The gap is 1.38 eV for In2FeS4, 0.7 eV for palladium disulfide (PdS2), 2.23 eV for NaAsS2, 2.53 eV for gadolinium sulfofluoride, 3.25 eV for sodium orthothiostannate (Na4SnS4), 2.3 eV for Cu0.68Ga0.64Ge0.35S2, 2.11 eV for Cu0.735Ga0.71Ge0.285S2, 0.78 eV for TlTaS3, 2.0 eV for CsEuAsS3 and 2.52 eV for SbI3(S8)3.